Lu0.5Nd0.5VO4
Band-gap energy: 3.65 eV

IrV₂
Band-gap energy: 0 eV

Ti0.9375V0.0625O2
Band-gap energy: 2.91 eV

vanadium-gallium (V₃Ga)
Band-gap energy: 0 eV

Lu0.5Tm0.5VO4
Band-gap energy: 3.66 eV

Ti0.995V0.005O2
Band-gap energy: 3.21 eV

Rb₂LiVO₄
Band-gap energy: 3.8 eV

Ti0.993V0.007O2
Band-gap energy: 3.18 eV

Lu0.5Er0.5VO4
Band-gap energy: 3.68 eV

BiZn₂VO₆
Band-gap energy: 2.4 eV